Na0.3K0.7Ag2PS4 ($E_g$ = 2.89 eV) is a semiconductor.

Sodium iodide is an insulator whose gap is around 5.9 eV.

The gap is 2.3 eV in NaInS₂, against 1.0 eV in NaZrCuSe₃.

$E_g$(sodium chloride) = 8.7 eV.

NaBiMoWO₈ is known to have a gap of around 3.24 eV.

For Na₄MgSi₂Se₆, the gap is around 2.85 eV.

Na₂MnGe₂Se₆ exhibits a gap of 1.93 eV.

The conduction band of Na0.2K0.8AsSe2 lies around 2.07 eV above its valence band.

NaInS0.5Se1.5 is known to have a gap of 2.48 eV.